Band-gap energy
- BaZr0.9999Bi0.0001O3: 4.9 eV
- Sr2NiWO6: 3.17 eV
- ThO2: 5.75 eV
- Li2CuMo2O8: 1.54 eV
- SrB4O7: 10.33 eV
- La3TaO7: 4.6 eV
- Bi2Mo0.94W0.06O6: 2.56 eV
- KZn2BO3Cl2: 6.39 eV
- CsNdTa2O7: 4.4 eV
- Li2SrTa2O7: 3.9 eV